PdS2 and Cu2ZnSiS4 have band gaps of 0.7 and 3.04 eV, respectively. RuS1.92 is characterized by a band gap of about 1.29 eV. What is the band gap of RuW? It has none, as it is a metal.